Copper indium diselenide possesses a gap of 1.02 eV.

Take the gap of CuInS0.4Se1.6 to be 0.99 eV.

InI₃ (P21/c) has a gap of about 2.71 eV.

The conduction band of Ir₆In₃₂S₂₁ lies approximately 1.48 eV above its valence band.

With a gap of 2.3 eV, Al0.9In1.1Se3 is a semiconductor.

For CePtIn, the gap is zero.